Forbidden gap
- Hg2GeSe4: 1.17 eV
- Cu0.68Ga0.64Ge0.35S2: 2.3 eV
- BaGe7P12: 1.6 eV
- Na2In2GeSe6: 2.47 eV
- Na8Pb2(Ge2S6)2: 2.43 eV
- iron digermanide (FeGe2): 0 eV
- Ca3GeO: 0.8 eV
- lithium orthothiogermanate (Li4GeS4): 4.13 eV
- uranium rhodium germanide (URhGe): 0 eV
- Sr2ZnGe2OS6: 3.3 eV